Laboratory data

Experiment gives C3HCl2 (P21/c, 200 K) a unit cell of 15.79 Å³ per atom.

Experiment gives NiP4H16N2O16 (P-1, 301 K) a unit cell of 9.62 Å³ per atom.

Experiment gives GdVO4 (I41/amd) a unit cell of a = 7.212 Å, c = 6.346 Å.

Experiments find that BiSBr0.651Cl0.349 (Pnma) has a unit cell of a = 8.055 Å, b = 4.04 Å, c = 9.852 Å.

Experiments find that TlPH10C4Se2F6 (P21/c, 120 K) has a unit cell of 12.28 Å³ per atom.

Experiment gives Y2GeO5 (C2/c, 300 K) a unit cell of 14.09 Å³ per atom.

Experiments find that Rb2Cu3Ge5O14 (P-1, 300 K) has a unit cell of a = 6.238 Å, b = 7.175 Å, c = 7.873 Å.

Experiments find that Hf2GaSb3 (P-4m2, powder) has a unit cell of a = 3.898 Å, c = 8.627 Å.

Experiment gives Ce3CoGe2 (Pnma) a unit cell of c = 11.477 Å.

Experiments find that Hg3AsClO4 (P213) has a unit cell of a = 8.379 Å, 16.34 Å³ per atom.

Experiment gives URhIn5 (P4/mmm, 292 K) a unit cell of a = 4.62 Å, c = 7.417 Å.

Experiments find that LaOBr (P4/nmm) has a unit cell of a = 4.159 Å, c = 7.392 Å.

Experiments find that Ga3SbP2 (F-43m) has a unit cell of a = 5.665 Å.

Experiment gives InN (P63mc, film) a unit cell of a = 3.54 Å.

Experiments find that CaH12CO9 (C2/c, 253 K) has a unit cell of 8.24 Å³ per atom.

Experiment gives Fe3P (I-4, powder, tetragonal Ni3P-type, 300 K) a unit cell of a = 9.104 Å, c = 4.463 Å.

Experiment gives RbScAs2O7 (P21/c, 293 K) a unit cell of 15.93 Å³ per atom.

Experiments find that NaFe(GeO3)2 (C2/c, powder, 150 K) has a unit cell of a = 10.009 Å, b = 8.912 Å, c = 5.509 Å.

Experiments find that Al1.997Fe0.003SiO5 (Pnnm) has a unit cell of a = 7.794 Å.

Experiments find that MgNiGe (Pnma, orthorhombic TiNiSi type, Pnma setting, 300 K) has a unit cell of a = 6.474 Å, b = 4.072 Å, c = 6.943 Å.

Experiment gives Na2Ca2C3O9 (Amm2, 293 K) a unit cell of a = 4.972 Å, b = 11.068 Å, c = 7.127 Å, 12.26 Å³ per atom.

Experiments find that Co3Sn2S2 (R-3m, shandite) has a unit cell of a = 5.375 Å.

Experiment gives Mn4Si3AsHO13 (P21/c) a unit cell of 11.51 Å³ per atom.

Experiment gives CaMgSi2O6 (C2/c) a unit cell of 10.98 Å³ per atom.

Experiments find that C3H5O4NCl (P-1, 273 K) has a unit cell of 9.88 Å³ per atom.

Experiment gives CuFe0.165Cr0.835O2 (R-3m, 3-layer polytype) a unit cell of a = 2.983 Å.

Experiment gives Na2CuH12S2O14 (P21/c, 291 K) a unit cell of 10.97 Å³ per atom.

Experiments find that C5H7O2N3S (P21/c, 293 K) has a unit cell of 10.78 Å³ per atom.

Experiment gives Sr(PdGe)2 (I4/mmm, powder) a unit cell of a = 4.42 Å, c = 10.104 Å.

Experiments find that KFe2As2 (I4/mmm) has a unit cell of c = 13.861 Å.

Experiments find that Cr5S6 (P-31c) has a unit cell of a = 5.982 Å, c = 11.509 Å, 16.21 Å³ per atom.

Experiments find that LaTi2Al20 (Fd-3m, 298 K) has a unit cell of a = 14.771 Å, 17.52 Å³ per atom.